Experimental results

Experiment gives ErCu5.66Ga6.34 (I4/mmm, 298 K) a unit cell of a = 8.59 Å, c = 5.16 Å. Experiments find that Fe9Pt (Im-3m) has a unit cell of a = 2.91 Å. Experiments find that Cs3Ta5O14 (Pbam, 295 K) has a unit cell of a = 7.43 Å, b = 26.22 Å, c = 7.39 Å, 16.4 Å³ per atom. Experiments find that LiCoPO4 (Pnma, 298 K) has a unit cell of a = 10.21 Å, b = 5.93 Å, c = 4.7 Å, 10.2 Å³ per atom. Experiments find that Nb2SB0.8C0.2 (P63/mmc, 293 K) has a unit cell of a = 3.32 Å, c = 11.54 Å. Experiment gives Li1.2Mn0.65Ti0.15O1.9F0.1 (Fm-3m, powder, cation-disordered rocksalt) a unit cell of a = 4.13 Å. Experiments find that Cu2WS4 (I-42m, powder) has a unit cell of a = 5.44 Å, c = 10.07 Å. Experiment gives GdH18C4N6Cl3O8 (C2/c, 293 K) a unit cell of 10.8 Å³ per atom. Experiment gives SrBe2N2 (I4/mcm) a unit cell of a = 5.62 Å, c = 7.55 Å, 11.9 Å³ per atom. Experiment gives NdBrO (P4/nmm) a unit cell of a = 4.02 Å, c = 7.62 Å, 20.5 Å³ per atom. Experiments find that CeCoPO (P4/nmm, powder) has a unit cell of a = 3.92 Å, c = 8.22 Å. Experiments find that Co8.475Fe0.525S8 (Fm-3m) has a unit cell of a = 9.94 Å.